Measured properties

- C4H3O2N2F (P21/c, 293 K): unit cell (lab-measured) 10.05 Å³ per atom
- MnCu2GeC6Se5N6 (P21/c, 293 K): unit cell (lab-measured) 24.19 Å³ per atom